Energy gap
- CeNi2B2C: 0 eV
- B4.3C: 2.09 eV
- B2OsSc: 0 eV
- InBO3: 5.3 eV
- LaNi12B6: 0 eV
- CaB6: 1.0 eV
- RuB2: 0 eV
- B12As2: 3.47 eV
- W2B: 0 eV
- KZn2BO3Br2: 5.93 eV